The band gap is 2.04 eV in KBiO3, against 1.8 eV in BiMnVO5.